Na₆CdS₄'s band gap is 2.92 eV. NaNbO₃ exhibits a band gap of 3.4 eV. NaIn0.9Fe0.1O2 is a semiconductor whose band gap is approximately 2.8 eV. NaInS0.5Se1.5 is known to have a band gap of 2.48 eV. With a band gap of 1.4 eV, NaZrCuS₃ is a semiconductor. Take the band gap of NaNO₂ to be around 3.14 eV.